Another example is copper tantalum nitride, with a forbidden gap of approximately 1.5 eV.

The forbidden gap of UAgCu4 is 0 eV, as it is metallic.

CuBi2O4 exhibits a forbidden gap of approximately 1.75 eV.

The forbidden gap of LaOCuSe is about 2.8 eV.